Laboratory data

Ti2.48Co5.52B2 (P4/mbm) by measurement -> unit cell a = 8.391 Å, c = 3.01 Å
La3MnGaS7 (P63) by measurement -> unit cell a = 10.215 Å, c = 6.024 Å
Na4Mn2P2O7F6 (P2/c, 293 K) by measurement -> unit cell 12.07 Å³ per atom
Cs4U5O17 (Pbcn) by measurement -> unit cell a = 18.776 Å, b = 7.07 Å, c = 14.958 Å, 19.09 Å³ per atom
Er4P6O21 (I213, 150 K) by measurement -> unit cell a = 13.429 Å, 19.53 Å³ per atom
CsEuS2 (R-3m) by measurement -> unit cell a = 4.137 Å, c = 24.026 Å
Ho6Ga21Co7 (P4/mbm) by measurement -> unit cell a = 16.687 Å, c = 4.134 Å, 16.93 Å³ per atom
Cu2.07Zn1.06Ge0.86Si0.10Se4 (I-4) by measurement -> unit cell a = 5.606 Å, c = 11.031 Å
CoFe2O4 (Fd-3m, nanostructure, 295 K) by measurement -> unit cell a = 8.34 Å
Li3Sb (P63/mmc) by measurement -> unit cell a = 4.689 Å, c = 8.328 Å
Li2Eu1.214K0.786Ta3O10 (I4/mmm, 293 K) by measurement -> unit cell a = 3.951 Å, c = 26.125 Å
MnSn(BO3)2 (R-3, powder, 300 K) by measurement -> unit cell a = 4.768 Å, c = 15.312 Å